The band gap in LISe (LiInSe2) amounts to about 2.86 eV. How wide is the band gap in Mg(ScSe2)2? It's approximately 2.3 eV. For Ba2Cr4GeSe10, $E_g$ = 0.64 eV. For CuSe3Br, $E_g$ = 2.0 eV. How wide is the band gap in germanium selenide? It's 1.16 eV. SnS1.2Se0.8 has a band gap of 1.71 eV.